LiNb0.75Ta0.25O3 has a 4.1 eV bandgap. What is the bandgap of TaSi2? It has none, as it is a metal. What is the bandgap of GeTa3? It has none, as it is a metal. The bandgap of CsTaWO6 is about 3.5 eV.